CeRhSi2 has no band gap: it is a metal. Ce3Al is a metallic conductor, and has no band gap. CeRh2As2 is a metallic conductor, and has no band gap. Ce7Rh3 is metallic, so its band gap is 0 eV.